Band gap
- Nb₃Pt: 0 eV
- Nb₅GaSn₂: 0 eV